Another example is LaCl₃, with a bandgap of approximately 7.0 eV.

What is the bandgap of La₃Se₄Cl? It is 1.75 eV.

LaNi₄Cu is a metal ($E_g$ = 0 eV).

La₅Si₃ has no bandgap: it is a metal.

LaBe₁₃ is a metallic conductor, and has no bandgap.

The conduction band of LaOBiS₂ lies around 1.0 eV above its valence band.